Gap
- YBa2Cu3O6: 1.7 eV
- BaCoSO: 1.3 eV
- Ba3(VO4)2: 3.8 eV
- Ba2FeSbS5: 0.95 eV
- Ba0.35Sr0.65Si2: 1.15 eV
- BaHf0.057Zr0.943S3: 1.87 eV
- Ba4Ge3S9Cl2: 2.91 eV
- BaHf0.331Zr0.669S3: 1.88 eV
- K2BaSnS4: 3.09 eV
- BaBrI: 5.58 eV